The conduction band of silver(I) arsenate lies approximately 1.55 eV above its valence band. What is the band gap of LaNi2AsN? It has none, as it is a metal. CaPd2As2 is a metallic conductor, and has no band gap. Consider LaOMnAs, which has a band gap of approximately 1.07 eV.